lithium zinc arsenide
Band gap: 1.51 eV

Th₃As₄
Band gap: 0.43 eV

SmZnAsO
Band gap: 1.9 eV

KSnAs
Band gap: 0.65 eV

Ca6As1.01Sb0.99N2
Band gap: 1.5 eV

SrRu₂As₂
Band gap: 0 eV